The band gap of CeAl2Ga2 is 0 eV, as it is metallic. UAu2Al is metallic, so its band gap is 0 eV. For YAG, $E_g$ = 6.5 eV. What is the band gap of Al0.66In1.34Se3? It is 2.2 eV. What is the band gap of UCoAl? It has none, as it is a metal. For niobium trialuminide, the band gap is zero. Al0.25Ga0.25In0.5P is characterized by a band gap of 2.25 eV. The band gap in AgAlGeSe4 amounts to 2.02 eV. CsAl0.33W1.67O6 is a wide-gap material. Its band gap is 3.5 eV. The valence and conduction bands of CuAlBr2Cl2 are separated by 4.39 eV.